Measured properties

K2Zn2S3O12 (P213, powder, at 589 nm) was studied experimentally, and its refractive index equals 1.592.
TeO2 (P43212, at 632.8 nm, along c) was studied experimentally, and its refractive index equals 2.4119.
LiAlSiO4 (R-3, at 589 nm, along c) was studied experimentally, and its refractive index equals 1.586.
As measured, KTa0.63Nb0.37O3 (Pm-3m, at 633 nm) is found to have a refractive index of 2.2705.
HgCl2 (Pnma, at 589 nm, middle principal value) was studied experimentally, and its refractive index equals 1.859.
As measured, TiO2 (P42/mnm, at 546 nm, in the basal plane, 293 K) is found to have a refractive index of 2.652.
KAg(CN)2 (P-31c, powder, at 589 nm, along c) was studied experimentally, and its refractive index equals 1.602.
As measured, BaSiO3 (P212121, at 589 nm, least principal value) is found to have a refractive index of 1.673.
As measured, NaP(HO)6 (P212121, at 589 nm, least principal value) is found to have a refractive index of 1.44.
Hg3Te2Cl2 (I213, at 700 nm) was studied experimentally, and its refractive index equals 2.68.
As measured, SbF3 (Ama2, powder, at 589 nm, greatest principal value) is found to have a refractive index of 1.629.
As measured, Al0.8Sc0.2N (P63mc, film, at 1550 nm, wurtzite, in the basal plane) is found to have a refractive index of 2.124.
As measured, MgO (Fm-3m, polycrystal, at 1000 nm, 293 K) is found to have a refractive index of 1.7227.
PbCrO4 (P21/c, at 671 nm, middle principal value) was studied experimentally, and its refractive index equals 2.37.
As measured, CaH4SO6 (C2/c, at 589 nm, least principal value) is found to have a refractive index of 1.521.
CaH2CClO3 (C2/m, at 589 nm, least principal value) was studied experimentally, and its refractive index equals 1.565.